Forbidden gap
- Na2MnGe2Se6: 1.93 eV
- NaScTe2: 1.2 eV
- Na3In2P3: 1.27 eV
- Cs2NaScI6: 3.1 eV